Pb5Sb4S11 (Eg = 1.32 eV) is a semiconductor.

The band gap of PbTe0.6Se0.35S0.05 (0.31 eV) is narrower than that of CsPbBr1.2Cl1.8 (2.65 eV).

The band gap of Ag2PbGeS4 is 1.68 eV.

Pb2As2S5 exhibits a band gap of 1.64 eV.

For BaPb3, the band gap is zero.

Zr3Pb has a band gap of 0 eV. It is a metal.

Take the band gap of lead iodide (PbI2) to be 2.32 eV.

The accepted value for the band gap of Pb0.93Sn0.07Te is 0.16 eV.

With a band gap of 2.4 eV, Pb0.9Cd0.1I2 is a semiconductor.